Measured properties

## GaN (P63mc): Activation energy for diffusion of Be in GaN along the c axis at 1200-1400 degC, in the higher-concentration part of the profile (above a few 1e17 cm-3; assigned to an interstitial mechanism)
Experimental results
value: 2.73 eV

## SiC (P63mc, film, 4H): activation energy for formation of Z1/2 and EH6/7 centres, attributed to neutral carbon vacancy
Experimental results
value: 4.6 eV

## SbSI (Pnma): Change in the Urbach-rule characteristic gap E0 of the absorption edge across the ferroelectric transition of SbSI: polar Pna21 phase at 278 K minus non-polar phase at 295 K (positive means wider in the polar phase; uncertainty 0.02 eV)
Experimental results
value: 0.12 eV

## Fe (Im-3m): Formation enthalpy of one Fe monovacancy in ferromagnetic bcc iron (positive: energy cost of creating the vacancy), ±0.2 eV
Experimental results
value: 2 eV